Band gap
- nickel monoaluminide: 0 eV
- LaNiSi: 0 eV
- potassium trifluoronickelate (KNiF₃): 6.2 eV
- Ni₃Th₇: 0 eV
- BaY₂NiO₅: 2.3 eV
- La₆Ni₆P₁₇: 0 eV
- AlNiU: 0 eV
- Ni₃ZnN: 0 eV
- LaNi₄Cu: 0 eV
- TlNi₂Se₂: 0 eV